Table 9. Forbidden gap of some solids
Material	$E_g$ (eV)
Ca₂CuO₂Cl₂	2.04
CaAl₂Si₂	0